LaS0.813Se0.187F is characterized by a band gap of around 2.53 eV. The band gap of Sr2SnSe3F2 is about 2.24 eV.